The band gap is 0 eV for Be₂₂Mo, 0 eV for Nb₂Be₁₇, 0 eV for vanadium dodecaberyllide (VBe₁₂), 0 eV for Nb₃Be₂, 0 eV for beryllium (Be), 0 eV for Be₂₂W, 1.61 eV for Cd0.97Be0.03Te, 0 eV for plutonium beryllide, 1.64 eV for Cd0.95Be0.05Te and 4.2 eV for beryllium selenide.